Energy gap
- ZnSiP₂: 2.1 eV
- Hg₃Zr: 0 eV
- Zr₂Ru₃Si₄: 0 eV
- Bi₂Zr₂O₇: 2.27 eV